Values from experiment

formula	unit cell (measured)
Sn1.02Ge0.94S2.93Se0.10 (P21/c)	a = 7.27 Å, b = 10.197 Å, c = 6.846 Å
Cs3NpCl4O2 (C2/c)	32.08 Å³ per atom
NiH20S2N2O14 (P21/c)	8.77 Å³ per atom
LiH3O2 (C2/m)	a = 7.37 Å, b = 8.26 Å, c = 3.19 Å